Measured properties

As measured, MnB2 (P6/mmm) is found to have a Vickers hardness of 16.7 GPa. Ag3AsS3 (R3c, load 0.245 N) was studied experimentally, and its Vickers hardness equals 1.03 GPa. V1.82Fe0.08Cr0.07Mn0.03O3 (R-3c, load 0.49 N) was studied experimentally, and its Vickers hardness equals 17.6 GPa. As measured, ThC2 (C2/c, load 1.96 N) is found to have a Vickers hardness of 5.88 GPa. AlPt3 (P4/mbm, polycrystal, load 98.1 N) was studied experimentally, and its Vickers hardness equals 3.92 GPa. As measured, FeAs2 (Pnnm, load 0.98 N) is found to have a Vickers hardness of 6.08 GPa. As measured, Zr0.942Y0.058O1.971 (P42/nmc, 99.7% dense) is found to have a Vickers hardness of 11 GPa. As measured, Ti3GeC2 (P63/mmc, polycrystal, 95% dense) is found to have a Vickers hardness of 2.2 GPa. As measured, Be3Al2(SiO3)6 (P6/mcc) is found to have a Vickers hardness of 13.5 GPa. As measured, HfB2 (P6/mmm, polycrystal, 98.8% dense) is found to have a Vickers hardness of 18.1 GPa. As measured, PuNi4 (C2/m, polycrystal, load 0.245 N) is found to have a Vickers hardness of 2.86 GPa. As measured, HfGe (Pnma, polycrystal) is found to have a Vickers hardness of 5.7 GPa. Pu2Ni17 (P63/mmc, polycrystal, load 0.245 N) was studied experimentally, and its Vickers hardness equals 4.89 GPa. As measured, NdMn2Si2 (I4/mmm, (001) face, load 0.49 N) is found to have a Vickers hardness of 6.3 GPa. As measured, Ir0.64W0.36 (P63/mmc, load 0.245 N) is found to have a Vickers hardness of 13.1 GPa.